Some typical values of the gap are 0.16 eV for Pb0.93Sn0.07Te, 3.1 eV for Ga4SnS7, 1.71 eV for SnS1.2Se0.8, 1.85 eV for AgAlSnSe4, 1.7 eV for AgGaSnSe4, 0 eV for Sn (white), 2.2 eV for NaK3Sn3Se8, 2.23 eV for GeSnS3, 1.29 eV for Cs2SnI5.28Br0.72 and 1.68 eV for Tl2Sn(AsS3)2.